The conduction band of thallium tetrathiophosphate (Tl3PS4) lies 2.2 eV above its valence band.

The band gap in BaFe2(PO4)2 amounts to 1.5 eV.

Eg(KSrPS4) = 3.92 eV.

For GaP0.5As0.5, Eg = 2.03 eV.

Take the band gap of scandium phosphate to be 7.2 eV.

Trithorium tetraphosphide is a narrow-gap material with a band gap of 0.43 eV.